Bi3Re3O11 is a metal, with no band gap.

ReSi1.75 has a 0.15 eV band gap.

Re2B has no band gap: it is a metal.

With a band gap of 1.58 eV, Re6Se8Cl2 is a semiconductor.